BaCdGeS4 is known to have an energy gap of about 2.58 eV. SrCdGeS4 is characterized by an energy gap of around 2.6 eV. CdGeAs2's energy gap is around 0.53 eV. How wide is the energy gap in Zn0.33Cd0.67Se? It's 1.99 eV.